CeSb2 is a metal (E_g = 0 eV).

CeS is a metallic conductor, and has no band gap.

CeNiGe2 is a metal (E_g = 0 eV).

For Ce4Sb3, the band gap is zero.

What is the band gap of Ce7Rh3? It has none, as it is a metal.

CeRu2Si2 is a metallic conductor, and has no band gap.

CeIrSn is metallic, so its band gap is 0 eV.

The band gap of CeIn2Ni9 is 0 eV, as it is metallic.

CeRhSi2 has no band gap: it is a metal.

Take the band gap of Ce2S3 to be about 2.0 eV.